{"formula": "Nb3Sn (Pm-3n, tunnelling)", "source": "lab-measured", "electron–phonon coupling constant": 1.57}
{"formula": "HfPd2In (Fm-3m, polycrystal, McMillan)", "source": "lab-measured", "electron–phonon coupling constant": 0.58}
{"formula": "CeIr3 (R-3m, polycrystal, McMillan)", "source": "lab-measured", "electron–phonon coupling constant": 0.65}
{"formula": "TaPtSi (Pnma, polycrystal, McMillan)", "source": "lab-measured", "electron–phonon coupling constant": 0.57}
{"formula": "NbReSi (P-62m, hexagonal ZrNiAl-type, McMillan)", "source": "lab-measured", "electron–phonon coupling constant": 0.66}
{"formula": "CaGe3 (I4/mmm, McMillan)", "source": "lab-measured", "electron–phonon coupling constant": 0.72}
{"formula": "V3Ga (Pm-3n, McMillan)", "source": "lab-measured", "electron–phonon coupling constant": 0.91}
{"formula": "Hf2Ta3 (Im-3m, McMillan)", "source": "lab-measured", "electron–phonon coupling constant": 0.88}